Ni3B (Pnma, powder) was studied experimentally, and its unit cell equals a = 5.227 Å, b = 6.613 Å, c = 4.39 Å.

LiInS2 (Pna21, orthorhombic wurtzite-type (beta-NaFeO2 type), Pna21 setting) was studied experimentally, and its unit cell equals a = 6.874 Å, b = 8.033 Å, c = 6.462 Å.

As measured, Cs2NaYbF6 (Fm-3m) is found to have a unit cell of a = 9.016 Å.

As measured, ZnS (R3m) is found to have a unit cell of a = 3.82 Å, c = 150.24 Å, 19.78 Å³ per atom.

As measured, CsVMo2O8 (P-3m1) is found to have a unit cell of a = 5.662 Å, c = 7.976 Å, 18.45 Å³ per atom.

Fe0.9Co0.1Ge2 (I4/mcm, 4.2 K) was studied experimentally, and its unit cell equals a = 5.878 Å, c = 4.947 Å.

As measured, CsTbSiS4 (P212121, powder) is found to have a unit cell of a = 6.343 Å, b = 6.677 Å, c = 17.659 Å.

As measured, C7H5N2O2 (P-1, 298 K) is found to have a unit cell of 10.53 Å³ per atom.

As measured, Ba2MnWO6 (Fm-3m, powder) is found to have a unit cell of a = 8.203 Å.

As measured, CaV3O7 (Pnma, 212 K) is found to have a unit cell of a = 10.423 Å, b = 10.366 Å, c = 5.296 Å, 13.00 Å³ per atom.

As measured, Sr2RuO4 (I4/mmm, powder, 300 K) is found to have a unit cell of a = 3.872 Å, c = 12.735 Å.

SnH3CPO3 (P21/c, 293 K) was studied experimentally, and its unit cell equals 12.76 Å³ per atom.

As measured, NdScO3 (Pnma, orthorhombic perovskite, Pnma setting) is found to have a unit cell of a = 5.776 Å, b = 8.003 Å, c = 5.576 Å.

As measured, Ti5Al11 (I4/mmm) is found to have a unit cell of a = 3.917 Å, c = 16.524 Å.

CuBi2O4 (I4) was studied experimentally, and its unit cell equals a = 8.484 Å, c = 5.813 Å, 14.94 Å³ per atom.

As measured, LiCoO2 (R-3m, powder) is found to have a unit cell of c = 14.011 Å.